Energy gap
- Te3Cl2: 1.52 eV
- Cs2SnI0.43Cl5.57: 3.32 eV
- BiSCl: 1.89 eV
- Cs2AgTlCl6: 1.96 eV
- Nb3Cl8: 1.12 eV
- Sr2Cu(ClO)2: 2.0 eV